Cu2.10Zn1.02Ge0.77Si0.20Se4
Forbidden gap: 1.41 eV

Mn15Si26
Forbidden gap: 0.7 eV